SmTe
Band-gap energy: 0.63 eV

Sm₂Ti₂O₇
Band-gap energy: 3.5 eV

SmTaO₄
Band-gap energy: 3.68 eV

Sm₂O₃
Band-gap energy: 5.0 eV

Sm₂Te₃
Band-gap energy: 0.7 eV

Cu₂MgSnS₄
Band-gap energy: 1.6 eV